Table 8. Band gap of some solids
Material	Eg (eV)
YFeO₃	2.6
NdCuO₂	3.14
BaBi₄Ti₄O₁₅	3.3
Ba₂CoWO₆	2.46
Nd₂SO₂	4.28
NdCrO₃	3.1
Dy₂O₃	5.0
BiB₂O₄(OH)	4.28
V₅O₉	0.2
CsIO₂F₂	4.5